The conduction band of Ba3Lu4O9 lies approximately 5.64 eV above its valence band. What is the bandgap of Nb8Cu2O21? It is 1.65 eV.